According to lab measurements, GdZn (Pm-3m, at 5 K, from magnetisation curves, on a polycrystal) has a net moment of 7.36 μB per formula unit. In the laboratory, CuCr2O4 (I41/amd, at 2 K, by SQUID magnetometry, on a powder) shows a net moment of 0.725 μB per formula unit. In the laboratory, URhGe (Pnma, along c, at a low temperature, by magnetisation, on a single crystal) shows a net moment of 0.42 μB per formula unit. According to lab measurements, Co2TiAl (Fm-3m) has a net moment of 0.74 μB per formula unit. According to lab measurements, ErAl2 (Fd-3m, in a field of 7 T along [111], at 2 K, by dc magnetometry, on a single crystal) has a net moment of 7.7 μB per formula unit. According to lab measurements, Mn4N (Pm-3m, on a bulk sample) has a net moment of 1.1 μB per formula unit. According to lab measurements, MnAlGe (P4/nmm, extrapolated to 0 K, by magnetisation measurements, on a single crystal) has a net moment of 1.7 μB per formula unit.